What is the bandgap of argon (Ar)? It is approximately 14.2 eV. For Th3Al2, the bandgap is zero. The valence and conduction bands of aluminium nitride (AlN) are separated by 6.2 eV. CaAl2Si2 is a metal, with no bandgap. For Os4Al13, the bandgap is zero. CuAlGeSe4 is a semiconductor whose bandgap is around 2.25 eV. ThAl3 is a metal, with no bandgap. AgAlGeSe4 is a semiconductor whose bandgap is 2.02 eV. What is the bandgap of Al1.04In0.96P2? It is 2.3 eV. The bandgap of Al4SiC4 is 2.5 eV.